The band gap of InF3 (8.2 eV) is narrower than that of CsF (9.9 eV). The valence and conduction bands of LiF are separated by 13.7 eV. BaMgF4 is characterized by a band gap of 9.5 eV.